Values from experiment

composition, source, value [Å^3]
"FeSi (P213, powder, 300 K): Cubic unit-cell volume (4 formula units) at 300 K with 10% of the Fe replaced by Ni; slightly smaller than the 90.2971 Å^3 of undoped FeSi in the same study", lab-measured, 90.255
"FeSi (P213, powder, 40 K): Cubic unit-cell volume (4 formula units) at 40 K with 10% of the Fe replaced by Ni; slightly larger than the 89.6106 Å^3 of undoped FeSi in the same study", lab-measured, 89.624